Tl4PbTe3
Bandgap: 0.19 eV

Cd0.9432Zn0.0568Te
Bandgap: 1.55 eV

CdTeO3
Bandgap: 3.9 eV

PtTe
Bandgap: 0 eV